| Material | Gap (eV) |
|---|---|
| uranium trisilicide | 0 |
| U3Ir | 0 |
| uranium dialuminide (UAl2) | 0 |
| UAu2Si2 | 0 |